For KHg2, the band gap is zero.

Another example is CsHgNCl2O3, with a band gap of around 3.1 eV.